Laboratory data

compound, source, value [cm-1]
"Al2O3 (R-3c, 300 K): Absorption energy of the in-gap d-d transition of dilute Ti3+ on an Al site in sapphire, from the t2g ground level up to the lower component of the eg level (the same transition is at 14,100 cm-1 in emission)", measured, 17857
"BaF2 (Fm-3m, 300 K): Frequency of the lower of the two Raman modes of the Ni2In-type P63/mmc phase of BaF2, at 15.5 GPa and 300 K (the fluorite phase's single Raman mode is at 240.9 cm-1 at 1 bar)", measured, 101.1
"Bi (R-3m, 295 K): Raman frequency of the host-like Bi-Bi A1g mode with 10% of the Bi replaced by Sb, at room temperature", measured, 99.209
"MgSiO3 (R-3): Wavenumber of the strong infrared O-H stretching band that hydrogen adds to ilmenite-type MgSiO3 (akimotoite) holding 350 ppm by weight H2O as hydroxyl; O-H nearly parallel to c. The hydrogen came in as water during growth, so it may be paired with cation vacancies rather than be an isolated interstitial", measured, 3390
"AlN (P63mc, film): Frequency of the GaN-like E2(high) Raman mode in wurtzite AlN with 53% of the Al replaced by Ga; it lies below the AlN-like E2(high) mode and falls as Ga increases", measured, 587
"MgTa2O6 (P42/mnm, powder, 295 K): Linewidth (FWHM) of the 704 cm-1 A1g Ta-O stretching Raman mode in MgTa2O6 with oxygen vacancies (blackened by annealing in argon at 1773 K for 10 h; vacancy amount not measured), broadened from 18 cm-1 in the as-grown, air-grown crystal", measured, 22
"NiO (Fm-3m, film, 71 nm, 15 K): In-plane polarized zone-centre TO phonon (the strong, upper component of the magnetically split pair) of a relaxed (001) NiO film at 0.0% biaxial strain, at about 15 K; the zero-strain reference for strained films", measured, 404.5
"Ga2O3 (R-3c, film): Frequency of the second-highest Eu infrared TO phonon of corundum Ga2O3 with 7% of Ga replaced by Al; up from 474.3 cm-1 with no Al", measured, 486.5
TiS3 (P21/m): Frequency of the Raman A3g mode with all Ti replaced by Zr (ZrS3); across Ti1-xZrxS3 it falls nearly linearly with Zr content from 179 cm-1 in pure TiS3, measured, 154
"CeO2 (Fm-3m, powder, 723 K): Centre of the broad Ce-H infrared band that appears when hydrogen enters ceria, assigned to hydride (H-) on oxygen sites in the bulk; measured in H2 at 723 K, absent with D2; amount of H not given", measured, 950
"CdSe (F-43m): Frequency of the CdTe-like longitudinal optical phonon, the lower of the two LO modes, in zinc-blende CdSe0.32Te0.68 (68% of the Se replaced by Te)", measured, 160
"HgTe (F-43m, 300 K): Frequency (not a shift) of the strongest component of the HgTe-like TO phonon band in Hg1-xCdxTe with x = 0.40, at 300 K", measured, 130
"MgTa2O6 (P42/mnm, polycrystal): Frequency of the strongest Raman line (A1g Ta-O stretch) with 8% of Mg replaced by Ni, down from 704.74 cm-1 in the undoped ceramic", measured, 703.13
"Cs2TeCl6 (Fm-3m): Raman frequency of the T2g Cs translational lattice mode with all Cl replaced by Br (Cs2TeBr6), down from 49 cm-1 in pure Cs2TeCl6", measured, 46
AsS (P21/c): Rise in frequency of realgar's Raman-active lattice (intermolecular) modes from ambient pressure to 4.5 GPa of hydrostatic pressure (not shear); the As-S stretching modes barely shift, measured, 24
LiF (Fm-3m): Wavenumber of the infrared absorption peak attributed to the local vibration of dilute H- ions substituting for F- (U centres) in LiF, measured, 1013